Table 6. Band gap of some solids
Material	$E_g$ (eV)
Al0.28In1.72Se3	2.0
TiAl₃	0
Al₂Se₃	3.1
Os₄Al₁₃	0
YbAl₂	0
Al₂Ru	0.3